With an energy gap of around 3.27 eV, Li0.5Zn0.5Ge1.5Ga0.5N3 is a wide-gap material.

The energy gap of BGSe (BaGa4Se7) is 2.64 eV.

Zn0.76Ga0.24N0.24O0.76 is a semiconductor with an energy gap of approximately 2.83 eV.

The energy gap of Y4GaSbS9 (2.06 eV) is narrower than that of Cu0.735Ga0.71Ge0.285S2 (2.11 eV).

GaAs0.25Sb0.75 is a semiconductor. Its energy gap is 0.68 eV.

The energy gap of RuGa2 (0.42 eV) is narrower than that of PbGa2S4 (2.38 eV).

The conduction band of GaInP2 lies around 1.9 eV above its valence band.

Cu0.68Ga0.64Ge0.35S2 possesses an energy gap of around 2.3 eV.